Forbidden gap
- I: 1.3 eV
- Cs2TiBr2I4: 1.04 eV
- CdI2: 3.5 eV
- LaI2: 0 eV